Laboratory data

When U (Cmcm, polycrystal, 273 K) is measured, the resistivity is 28 μΩ cm.

Researchers measured La7Pd3 (P63mc, hexagonal Th7Fe3-type, 300 K) and found that its resistivity is 201.1 μΩ cm.

When MgB1.9C0.1 (P6/mmm, in the basal plane, 300 K) is measured, the resistivity is 20 μΩ cm.

When OsO2 (P42/mnm, 295 K) is measured, the resistivity is 15 μΩ cm.

Researchers measured CaPtIn2 (Cmcm, 295 K) and found that its resistivity is 20 μΩ cm.

When CaAgBi (P63mc, in the basal plane, 300 K) is measured, the resistivity is 46.2 μΩ cm.

Researchers measured Ba3N (P63/mcm, 293 K) and found that its resistivity is 100 μΩ cm.

Researchers measured LaSi2 (I41/amd, film, 295 K) and found that its resistivity is 24 μΩ cm.

Researchers measured Er(FeGe)2 (I4/mmm, in the basal plane, 295 K) and found that its resistivity is 280 μΩ cm.

Researchers measured Nd (P63/mmc, polycrystal, 295 K) and found that its resistivity is 64.3 μΩ cm.

When HfN (Fm-3m, film, rocksalt (NaCl structure), 295 K) is measured, the resistivity is 14.2 μΩ cm.

When LuPd2Sn (Fm-3m, polycrystal, 300 K) is measured, the resistivity is 64.4 μΩ cm.

Researchers measured PrAu2Si2 (I4/mmm, polycrystal, 300 K) and found that its resistivity is 140 μΩ cm.

Researchers measured Na3Cu4S4 (Pbam, along c, 295 K) and found that its resistivity is 50 μΩ cm.

When Cu12Sb4S13 (I-43m, polycrystal, 295 K) is measured, the resistivity is 1013 μΩ cm.

When NbSiAs (P4/nmm, 300 K) is measured, the resistivity is 410 μΩ cm.

Researchers measured AlNi (Pm-3m, 295 K) and found that its resistivity is 9.8 μΩ cm.

When PrSi (Pnma, FeB-type orthorhombic, along a, 295 K) is measured, the resistivity is 109 μΩ cm.

Researchers measured ReO3 (Pm-3m, 295 K) and found that its resistivity is 9.2 μΩ cm.

When Tl (P63/mmc, polycrystal, 273 K) is measured, the resistivity is 15 μΩ cm.

When FeGe2 (I4/mcm, in the basal plane, 295 K) is measured, the resistivity is 72 μΩ cm.

Researchers measured CePdAl3 (I4mm, along c, 300 K) and found that its resistivity is 35 μΩ cm.

Researchers measured VO1.01 (Fm-3m, 300 K) and found that its resistivity is 2000 μΩ cm.

Researchers measured ZrSiS (P4/nmm, tetragonal layered, in the basal plane, 300 K) and found that its resistivity is 19.4 μΩ cm.

Researchers measured LaCrGe3 (P63/mmc, hexagonal, along c, 295 K) and found that its resistivity is 141 μΩ cm.

When CsNi2Se2 (I4/mmm, along c, 300 K) is measured, the resistivity is 572 μΩ cm.

Researchers measured TaS2 (P63/mmc, along c, 300 K) and found that its resistivity is 2200 μΩ cm.

Researchers measured CaRuO3 (Pnma, film, orthorhombic perovskite (Pbnm), 295 K) and found that its resistivity is 230 μΩ cm.

Researchers measured CaSi2 (R-3m, 3-layer polytype, polycrystal, 273 K) and found that its resistivity is 33.2 μΩ cm.

Researchers measured CrO2 (P42/mnm, 300 K) and found that its resistivity is 250 μΩ cm.

Researchers measured SrRuO3 (Pnma, film, 100 nm, perovskite, 300 K) and found that its resistivity is 200 μΩ cm.

Researchers measured EuAu5 (P6/mmm, along c, 295 K) and found that its resistivity is 10 μΩ cm.